Table 3. Bandgap of some solids
Material	Eg (eV)
K(NiSe)₂	0
NiCl₂	4.7
Rb1.56Ni0.78Ti7.22O16	2.45
Li0.016Ni0.984O	3.85
SrNi₅As₃	0
LaNi₅	0
NiAg₂O₂	0
Ni₃(PO₄)₂	4.74
NiS	0.15
LaNi₂	0